Some typical values of the band gap are 1.55 eV for Ag₃AsO₄, 4.79 eV for Al0.2Ga1.8O3, 1.69 eV for Ce₄Se₃O₄, 6.0 eV for La₂O₃, 3.63 eV for Ba₃S(GeOS₃) and 3.52 eV for Ba₂ZnTeO₆.